Table 8. Band gap of some solids
Material	$E_g$ (eV)
Pb5S2I6	1.8
KAg2PS4	2.92
LaOCuS	3.1
Hg7InS6Cl5	2.54
bismuth disulfide	1.1
mercury thiochromite (HgCr2S4)	1.4